Task: give the experimental result for Sr5Nb5O17 (Pnnm, 295 K).
Answer: unit cell a = 5.674 Å, b = 32.456 Å, c = 3.995 Å, 13.62 Å³ per atom

Q: What unit cell has been measured for C9H5O5Re (P-1, 183 K)?
A: 12.25 Å³ per atom.

Task: give the experimental result for PPd3 (Pnma).
Answer: unit cell a = 5.971 Å, b = 7.445 Å, c = 5.166 Å, 14.35 Å³ per atom

Q: What unit cell has been measured for EuMg2Sb2 (P-3m1)?
A: a = 4.695 Å, c = 7.724 Å, 29.49 Å³ per atom.

Q: What unit cell has been measured for C7H5NO5 (P-1, 120 K)?
A: 9.91 Å³ per atom.

Task: give the experimental result for C9H8 (P21/c, 291 K).
Answer: unit cell 9.27 Å³ per atom

Task: give the experimental result for BaY2CoO5 (Pnma).
Answer: unit cell a = 12.287 Å, b = 5.713 Å, c = 7.067 Å, 13.78 Å³ per atom

Q: What unit cell has been measured for Ca2B5Os3 (C2)?
A: b = 4.068 Å, c = 7.998 Å.

Q: What unit cell has been measured for LiMgSb (F-43m, powder, cubic MgAgAs type (C1b, half-Heusler), 300 K)?
A: a = 6.622 Å.

Task: give the experimental result for NbO (Pm-3m).
Answer: unit cell a = 4.21 Å, 12.44 Å³ per atom

Task: give the experimental result for LuPdBi (F-43m, powder, half-Heusler (MgAgAs type)).
Answer: unit cell a = 6.566 Å

Q: What unit cell has been measured for Cr2B (Fddd, powder)?
A: a = 4.261 Å, b = 7.402 Å, c = 14.704 Å.

Q: What unit cell has been measured for LiNaV2O6 (C2/c)?
A: a = 10.184 Å, b = 9.067 Å, c = 5.832 Å.

Task: give the experimental result for Ca0.92Fe0.08O (Fm-3m).
Answer: unit cell a = 4.785 Å

Q: What unit cell has been measured for CuC6O2N18H8 (P-1, 296 K)?
A: 9.80 Å³ per atom.

Q: What unit cell has been measured for ErH10C6NO8 (P2/c, 170 K)?
A: 10.34 Å³ per atom.

Q: What unit cell has been measured for MgPSe3 (R-3, powder, 295 K)?
A: a = 6.392 Å, c = 20.146 Å.

Q: What unit cell has been measured for CaPH9C3O7 (P21/c, 298 K)?
A: 9.42 Å³ per atom.

Q: What unit cell has been measured for UB4 (P4/mbm)?
A: a = 7.075 Å, c = 3.979 Å, 9.96 Å³ per atom.

Q: What unit cell has been measured for Na2Ni1.75Co0.25TeO6 (P63/mcm, hexagonal honeycomb layered oxide)?
A: a = 5.215 Å, c = 11.151 Å.

Q: What unit cell has been measured for BiSI (Pnma, powder, 300 K)?
A: a = 8.516 Å, b = 4.176 Å, c = 10.264 Å.

Task: give the experimental result for VH6SO8 (P21/c).
Answer: unit cell 9.90 Å³ per atom

Task: give the experimental result for CuTi1.7Mn0.3S4 (Fd-3m, 295 K).
Answer: unit cell a = 10.044 Å

Task: give the experimental result for UMoC2 (Pnma).
Answer: unit cell a = 5.625 Å, b = 3.249 Å, c = 10.98 Å, 12.54 Å³ per atom

Task: give the experimental result for CeTmS3 (Pnma, 193 K).
Answer: unit cell a = 16.459 Å, b = 3.97 Å, c = 21.091 Å, 22.97 Å³ per atom

Q: What unit cell has been measured for Ba0.5K0.5Fe2As2 (I4/mmm, 1.7 K)?
A: a = 3.889 Å, c = 13.324 Å.

Q: What unit cell has been measured for Ag0.842Al0.158 (Fm-3m)?
A: a = 4.069 Å.

Task: give the experimental result for UAsS (P4/nmm).
Answer: unit cell a = 3.874 Å, c = 8.158 Å, 20.41 Å³ per atom

Q: What unit cell has been measured for B2W (P63/mmc, polycrystal)?
A: a = 2.986 Å, c = 13.887 Å.

Task: give the experimental result for YNiBi (F-43m, half-Heusler (MgAgAs type)).
Answer: unit cell a = 6.41 Å

Q: What unit cell has been measured for Ba0.6Sr0.2Ca0.2TiO3 (P4mm, tetragonal perovskite, 300 K)?
A: a = 3.95 Å, c = 3.972 Å.

Q: What unit cell has been measured for Li0.9Mg0.05NbO3 (R3c, doped, ferroelectric R3c)?
A: a = 5.15 Å, c = 13.869 Å.